The valence and conduction bands of Cu₂CdSiS₄ are separated by 2.45 eV.

The band gap of Ca₂CdAs₂ (1.0 eV) is narrower than that of K₂Cd₂Te₃ (1.93 eV).

The accepted value for the band gap of CsCdAuS₂ is about 3.06 eV.

The accepted value for the band gap of Ag₂CdGeS₄ is around 2.32 eV.

Al₂CdSe₄'s band gap is about 2.95 eV.

CdGa₂O₄ possesses a band gap of around 3.5 eV.

CdGa₂S₄'s band gap is 3.44 eV.

EuCdGeSe₄ is characterized by a band gap of 2.25 eV.

CdTeO₃'s band gap is around 3.9 eV.